Na2IrO3
Band gap: 0.42 eV

Ba3Y4O9
Band gap: 5.59 eV

BiOI
Band gap: 1.79 eV

Ag2GeO3
Band gap: 1.8 eV